formula	unit cell (experimental)
ZrS3 (P21/m, powder)	a = 5.134 Å, b = 3.636 Å, c = 9.003 Å
C15H26Br2N2Zn (P1, 296 K)	9.39 Å³ per atom
KHoH2S2O9 (P21/c, 293 K)	12.44 Å³ per atom
LaB6 (Pm-3m, powder, cubic hexaboride, 200 K)	a = 4.154 Å